Values from experiment

| compound | unit cell, measured |
|---|---|
| AuSn4 (Ccce, 298 K) | a = 6.52 Å |
| BaLaCuBO5 (P4bm) | a = 5.57 Å, c = 7.51 Å, 13.0 Å³ per atom |
| Hg3SO6 (P3121) | a = 7.04 Å, c = 10.02 Å |
| MgCr2O4 (Cmcm, powder) | a = 2.85 Å, b = 9.49 Å, c = 9.68 Å |
| CsMgAsH12O10 (F-43m, 293 K) | a = 10.16 Å, 10.5 Å³ per atom |
| Pb3SO6 (P21/m) | 16.2 Å³ per atom |
| Ag2ZnCrF7 (Imma, powder) | a = 7.32 Å, b = 10.36 Å, c = 7.69 Å |
| BaSm2ZnO5 (Pnma) | a = 12.59 Å, b = 5.82 Å, c = 7.21 Å, 14.7 Å³ per atom |
| C17H12BrF5N2 (P1, 293 K) | 11.1 Å³ per atom |
| RbTiI3 (P63cm) | a = 14.02 Å, c = 6.8 Å, 38.6 Å³ per atom |
| HfSiS (P4/nmm) | a = 3.52 Å, c = 8 Å, 16.5 Å³ per atom |
| Ba2V4Te3O18 (C2/c, 293 K) | 15.1 Å³ per atom |